How wide is the bandgap in Er2Ti2S2O5? It's 1.94 eV. CdEr2S4 exhibits a bandgap of 1.8 eV. The bandgap of ErPdSb (0.28 eV) is narrower than that of ZnDy2S4 (3.1 eV). Lu0.5Dy0.5VO4 possesses a bandgap of about 3.64 eV. With a bandgap of about 2.58 eV, Dy4GaSbS9 is a semiconductor. DyNiSb has a bandgap of approximately 0.13 eV. DyV2BiO8 has a bandgap of 2.66 eV. With a bandgap of approximately 5.41 eV, DyOBr is an insulator. Dy4O4Se3 possesses a bandgap of around 1.32 eV.